Laboratory data

## Fe0.625Ni0.375 (Fm-3m)
Lab-measured results
unit cell: a = 3.587 Å

## LaFe3B4O12 (R32)
Lab-measured results
unit cell: a = 9.592 Å, c = 7.597 Å, 10.09 Å³ per atom